compound	unit cell (measured)
Tb2VFeO6 (Pnma)	a = 5.6 Å, b = 7.63 Å, c = 5.33 Å